For PrFeO₃, E_g = 1.99 eV. PrVO₄ is a wide-gap material. Its band gap is approximately 3.06 eV. PrAu₂Si₂ is metallic, so its band gap is 0 eV. PrB₂Rh₂C has no band gap: it is a metal.